Experimental results

## UOs2Si2 (I4/mmm)
Lab-measured results
unit cell: c = 9.648 Å

## HfIr3 (Pm-3m)
Lab-measured results
unit cell: a = 3.926 Å, 15.13 Å³ per atom

## BaMn2Ge2 (I4/mmm)
Lab-measured results
unit cell: a = 4.47 Å, c = 10.99 Å

## ErCo2In (Pmma)
Lab-measured results
unit cell: a = 4.999 Å, b = 4.029 Å, c = 7.078 Å

## (CH(NH2)2)2SnI6 (Fm-3m, powder)
Lab-measured results
unit cell: a = 12.336 Å

## Ge3Ru2 (Pbcn)
Lab-measured results
unit cell: a = 11.333 Å, b = 9.158 Å, c = 5.658 Å, 14.68 Å³ per atom

## Ti0.876Fe1.914Mo0.21 (P63/mmc)
Lab-measured results
unit cell: a = 4.8 Å, c = 7.88 Å

## Ba2MgUO6 (Fm-3m)
Lab-measured results
unit cell: a = 8.381 Å